Sn2SbS1.5Se0.5I3 is known to have a forbidden gap of around 1.55 eV. CdSb possesses a forbidden gap of about 0.45 eV.